| Material | Band gap (eV) |
|---|---|
| lithium aluminum nitride | 4.4 |
| Zr2Al | 0 |
| titanium monoaluminide (TiAl) | 0 |
| AlRu | 0 |
| Mn2Al3 | 0 |
| zinc thioaluminate (ZnAl2S4) | 3.42 |